GeO₂ (rutile) (E_g = 4.68 eV) is a wide-gap material.

It takes about 3.64 eV to lift an electron across the band gap of CsNdNb₂O₇.

The conduction band of Si₃(BiO₃)₄ lies approximately 4.35 eV above its valence band.

Lutetium sesquioxide (Lu₂O₃) is an insulator with a band gap of 5.5 eV.